Experimental results

[experimental] Zr (P63/mmc, 1073 K): Solubility limit of Zn in hcp alpha-Zr at 800 °C, next to bcc beta-Zr(Zn), in atomic percent Zn (±0.3): value = 1.16 at.% Zn
[experimental] Mn3Sn (P63/mmc, polycrystal, 773 K): Solubility limit of Zn in Mn3Sn at 500 °C (approximate), as a share of all atoms. The dissolved Zn is reported to replace Mn, not Sn, so this is not a limit for Zn on the Sn site: value = 17 at.% Zn